$E_g$(LaYbS3) = 1.6 eV.

The energy gap of Pb14As6S23 is 1.38 eV.

RuS1.92 ($E_g$ = 1.29 eV) is a semiconductor.

BaHf0.45Zr0.55S3 is a semiconductor. Its energy gap is 1.88 eV.

The valence and conduction bands of Tl2Ge2S5 are separated by about 2.6 eV.

SbSBr's energy gap is around 2.22 eV.

The conduction band of TaCuS3 lies 1.24 eV above its valence band.

C14H8S2 has a wider energy gap (3.25 eV) than Tl2Hg3S4 (2.05 eV).

Cu2GeS0.6Se2.4 is a semiconductor whose energy gap is 1.07 eV.